Another example is Cu₃TbS₃, with a bandgap of 1.62 eV.

It takes about 3.87 eV to lift an electron across the bandgap of LiNb0.94Ta0.06O3.

TaS₃ has a 0.14 eV bandgap.

Ta₅Si₃ is a metallic conductor, and has no bandgap.

The bandgap of K₃Ta₂S₁₁ is 2.21 eV.

The bandgap in LaMg0.6667Ta0.3333O3 amounts to 4.6 eV.